- MnSi (P213, film, 20 nm): Curie temperature (onset of the ferromagnetic moment in a 0.2 T in-plane field) of a 20 nm MnSi(111) film on Si(111), higher than the bulk value of about 29 K: value (experimental) 43 K